| Compound | Band gap (eV) |
|---|---|
| KHgSb | 0.2 |
| KPb₂Br₅ | 4.12 |
| KLaTiO₄ | 4.09 |
| K₂Hg₆S₇ | 1.51 |